| Compound | Band gap (eV) |
|---|---|
| InSbMoO6 | 2.9 |
| praseodymium scandate | 4.74 |
| PdSc | 0 |
| BaScCuS3 | 2.06 |
| ScV0.4P0.6O4 | 3.61 |
| ScPt2 | 0 |